Bandgap
- KBiS2 (alloy): 1.23 eV
- K3Sm(AsS4)2: 2.2 eV
- K2Ag2SnSe4: 1.8 eV
- KAgCdS2: 1.92 eV
- KC3: 0 eV
- K2BaP2S6: 4.1 eV